With a band gap of 2.2 eV, LaSeF (P4/nmm) is a semiconductor.

For La₄Bi₃, the band gap is zero.

How wide is the band gap in LaS0.513Se0.487F? It's 2.35 eV.

Lanthanum pentanickel is metallic, so its band gap is 0 eV.

With a band gap of 2.4 eV, KCuLa₂S₆ is a semiconductor.

Lanthanum tetraboride has no band gap: it is a metal.